Laboratory data

As measured, Nd5Co19B6 (P6/mmm, 5 K) is found to have a saturation moment per atom of 0.7167 μB.
As measured, CeNi4Mn (F-43m, cubic MgCu4Sn-type, 2 K) is found to have a saturation moment per atom of 0.8233 μB.
EuCd2Sb2 (P-3m1, trigonal layered, CaAl2Si2 type, 1.8 K) was studied experimentally, and its saturation moment per atom equals 1.39 μB.
Cs2AgF4 (Cmce, powder, K2NiF4-type layered perovskite, 5 K) was studied experimentally, and its saturation moment per atom equals 0.1143 μB.
As measured, MnFe1.6Co0.4Si (Fm-3m, 100 K) is found to have a saturation moment per atom of 0.9 μB.
As measured, ErNi2B2C (I4/mmm, 2 K) is found to have a saturation moment per atom of 1.333 μB.
As measured, Co2MnSi (Fm-3m, L2_1 full Heusler) is found to have a saturation moment per atom of 1.275 μB.
TbCo2B2C (I4/mmm, 2 K) was studied experimentally, and its saturation moment per atom equals 1.267 μB.
As measured, CoFe2O4 (Fd-3m, nanostructure, spinel, mostly inverse, 4.2 K) is found to have a saturation moment per atom of 0.5214 μB.
As measured, Sr3Cr2O8 (C2/c, monoclinic, orbitally ordered, 1.5 K) is found to have a saturation moment per atom of 0.1515 μB.
As measured, Mn0.4Fe0.6B (Pnma) is found to have a saturation moment per atom of 0.6588 μB.
As measured, YFe9.5Mo2.5 (I4/mmm, 5 K) is found to have a saturation moment per atom of 0.6538 μB.